Experimental results

When NbS2 (P63/mmc, from the electrical resistivity, on a single crystal) is measured, the superconducting temperature is 6.1 K.

Researchers measured Zr3Au (Pm-3n) and found that its superconducting temperature is 0.92 K.